Band gap
- europium: 0 eV
- EuGa₂Te₄: 1.1 eV
- CsEuAsS₃: 2.0 eV
- LiEuAsS₃: 2.0 eV
- EuC₄O₄: 2.64 eV
- europium telluride: 2.0 eV
- europium orthoniobate (EuNbO₄): 4.73 eV
- europium(II) oxide: 1.12 eV
- BiB₂O₄F: 4.43 eV
- barium lithium fluoride (LiBaF₃): 9.8 eV